Values from experiment

Y2Si2O7 (C2/m, 280 K) | experimental | unit cell 12.9 Å³ per atom
Ce0.7Sn0.3O2 (Fm-3m) | experimental | unit cell a = 5.37 Å